Values from experiment

As measured, CdH5C3NO4 (R-3, 298 K) is found to have a unit cell of a = 17.366 Å, c = 11.443 Å, 11.86 Å³ per atom.
LiNb0.05Ta0.95O3 (R3c) was studied experimentally, and its unit cell equals a = 5.152 Å, c = 13.78 Å.
Mn7SiO12 (I41/acd) was studied experimentally, and its unit cell equals a = 9.367 Å, c = 18.583 Å, 10.19 Å³ per atom.
Eu11Zn6As12 (C2/m, monoclinic Sr11Cd6Sb12-type, C2/m setting, 150 K) was studied experimentally, and its unit cell equals a = 30.252 Å, b = 4.326 Å, c = 11.752 Å.
As measured, C3H5 (P-1, 150 K) is found to have a unit cell of 7.64 Å³ per atom.
As measured, LaZn (Pm-3m) is found to have a unit cell of a = 3.75 Å, 26.37 Å³ per atom.
As measured, V12Al3C8 (P63/mcm) is found to have a unit cell of a = 5.088 Å, c = 22.983 Å.
As measured, GeO2 (P3121) is found to have a unit cell of a = 4.989 Å, c = 5.653 Å.
As measured, YSnAu (P63mc) is found to have a unit cell of a = 4.636 Å, c = 7.373 Å, 22.87 Å³ per atom.
As measured, OsO2F3 (Pc, 133 K) is found to have a unit cell of 13.50 Å³ per atom.
As measured, CeI3O9 (P21/c, 290 K) is found to have a unit cell of 15.64 Å³ per atom.
As measured, BaCrF6 (R-3m) is found to have a unit cell of a = 7.328 Å, c = 7.137 Å, 13.83 Å³ per atom.
As measured, LiFeAs (P4/nmm) is found to have a unit cell of a = 3.791 Å.
SbAsO3 (P21/c) was studied experimentally, and its unit cell equals 16.22 Å³ per atom.
CuGa0.6Al0.4O2 (Pna21) was studied experimentally, and its unit cell equals a = 5.415 Å, b = 6.563 Å, c = 5.242 Å.
Zn3P2Pb3WO14 (P321, 293 K) was studied experimentally, and its unit cell equals a = 8.415 Å, c = 5.17 Å, 13.79 Å³ per atom.